Lu0.5Ho0.5VO4 possesses an energy gap of 3.68 eV. What is the energy gap of lutetium iodide? It is approximately 4.2 eV. The energy gap in Lu0.5Tb0.5VO4 amounts to about 3.0 eV. Ir4Lu5Si10 is a metallic conductor, and has no energy gap.